Some typical values of the band gap are 1.09 eV for EuZrS₃ and 2.05 eV for Cu₂CdGeS₄.